Bandgap
- Pb3P2S8: 2.4 eV
- SnS1.6Se0.4: 1.9 eV